Laboratory data

Na3AlF6 (P21/c, powder, 295 K) | experimental | highest zone-centre phonon 608 cm⁻¹
Cs2SnCl6 (Fm-3m, powder, vacancy-ordered double perovskite) | experimental | highest zone-centre phonon 308 cm⁻¹
C2N2 (Pbca, 20 K) | experimental | highest zone-centre phonon 2340 cm⁻¹